Ti0.995V0.005O2 is a wide-gap material whose band gap is 3.21 eV. The accepted value for the band gap of SrTi(PO₄)₂ is around 3.6 eV. The conduction band of TiSiRu₂ lies 0.24 eV above its valence band. Ti(SnO₂)₂ is known to have a band gap of about 1.5 eV.